For Eu2ZnGe2S6O, the energy gap is approximately 2.35 eV. Ni3TeO6 (E_g = 2.6 eV) is a semiconductor. Ca2GdSbO6 has a 4.7 eV energy gap. CsHf0.5W1.5O6 has an energy gap of around 3.5 eV. The energy gap in Sm4Se3O4 amounts to approximately 1.9 eV. The accepted value for the energy gap of K2La2Ti3O10 is around 3.6 eV.